| Crystal | Bandgap (eV) |
|---|---|
| Sr3Sc2Cu2S2O5 | 3.14 |
| SrCu2As2 | 0 |
| Cu3GdS3 | 1.62 |
| copper tantalum nitride | 1.5 |
| copper monobromide (CuBr) | 2.99 |
| Ba2Cd2Cu2S5 | 2.21 |